| Compound | $E_g$ (eV) |
|---|---|
| KPb2Cl5 | 4.79 |
| SrPb3 | 0 |
| Pb4(BO3)2SO4 | 3.65 |
| Pb2As2S5 | 1.64 |
| CuPb13Sb7S24 | 1.44 |
| PbGd2Te4 | 0.46 |